Sr₂SnO₄ is a wide-gap material. Its gap is about 4.6 eV. AgLu(MoO₄)₂ is a wide-gap material with a gap of around 3.08 eV. Ca₂MgSi₂O₇ has a gap of 7.0 eV. AlSnBO₄ has a gap of around 3.73 eV. LaBi₂ClO₄ has a 2.79 eV gap. Take the gap of CuGa0.3Al0.7O2 to be 2.1 eV.